Values from experiment

[lab-measured] SrFeO3 (Pm-3m, 4.2 K): Approximate relative length change ΔL/L of SrFeO3 at 4.2 K from the zero-field helimagnetic state to just below the field that forces the spins parallel (about 40 T along [111]); positive means expansion, which is roughly isotropic: value = 2.8 x 10^-4 (relative length change)